Measured properties

NaBr (Fm-3m) | measured | Eu2+ absorption energy 3.02 eV
SrAl4O7 (C2/c) | measured | Eu2+ absorption energy 3.1 eV
Ba2MgSi2O7 (C2/c, from compiled spectroscopic data) | measured | Eu2+ absorption energy 2.84 eV